BaCdGeS4 and BaBrI have band gaps of 2.58 and 5.58 eV, respectively.

Ba2MgMoO6 is characterized by a band gap of 2.7 eV.

The accepted value for the band gap of barium chromate(VI) (BaCrO4) is 2.63 eV.